The band gap of PbTe0.55Se0.35S0.1 is 0.32 eV.

Tl₂GeSe₃ exhibits a band gap of 1.7 eV.

Take the band gap of In₂Se₃ (R3m) to be 1.35 eV.

Consider Cu₃SbSe₃, which has a band gap of about 0.95 eV.